Reported measurements

As measured, Cs2AgBiBr5.31I0.69 (Fm-3m, optical absorption) is found to have a band gap of 2.3 eV.

As measured, In2O3 (Ia-3, cubic bixbyite) is found to have a band gap of 2.9 eV.

As measured, BiClO (P4/nmm, at an unstated temperature) is found to have a band gap of 3.5 eV.

Sn0.948Sb0.052O2 (P42/mnm, film, 7.9 nm, (101) face, XPS valence-band edge) was studied experimentally, and its band gap equals 3.5 eV.

In2S3 (I41/amd, powder, optical characterisation) was studied experimentally, and its band gap equals 2.1 eV.

As measured, AgAl0.85Ga0.15Te2 (I-42d, film, optical transmittance, 300 K) is found to have a band gap of 2.1 eV.

As measured, Cs2TeBr4I2 (Fm-3m, UV-vis absorption, 300 K) is found to have a band gap of 1.7 eV.

As measured, CdGeAs2 (I-42d, infrared transmission, 295 K) is found to have a band gap of 0.6 eV.